Values from experiment

compound, source, Eu2+ Stokes shift [eV]
CsI (Pm-3m), experimental, 0.19
"CaS (Fm-3m, from compiled spectroscopic data)", experimental, 0.16
Li2CaSiO4 (I-42m), experimental, 0.14
KI (Fm-3m), experimental, 0.2